BaPS₃ is characterized by a bandgap of 4.3 eV.

With a bandgap of approximately 2.38 eV, MgDy₂S₄ is a semiconductor.

TlS₂ has a 1.4 eV bandgap.

Eg(SrEr₂S₄) = 3.54 eV.